Ba2SnS3F2 is a wide-gap material. Its bandgap is around 3.21 eV.

Another example is KF, with a bandgap of 10.8 eV.

Consider RbF, which has a bandgap of 10.3 eV.

The valence and conduction bands of AgF are separated by about 2.8 eV.

The conduction band of InF3 lies about 8.2 eV above its valence band.

BaF2 is an insulator. Its bandgap is about 10.59 eV.

SnI2(O3F)2 has a bandgap of about 4.08 eV.

Take the bandgap of LiBaF3 to be approximately 9.8 eV.

LaSeF (P4/nmm) and LaS0.813Se0.187F have bandgaps of 2.2 and 2.53 eV, respectively.